Rb2Cd(SeO3)2 is known to have a bandgap of about 4.75 eV.

What is the bandgap of RbNdTa2O7? It is 4.54 eV.

For Pu2TeO2, the bandgap is 0.65 eV.

PuRu2 is a metal, with no bandgap.

For PuGa3, the bandgap is zero.

InPt3 has no bandgap: it is a metal.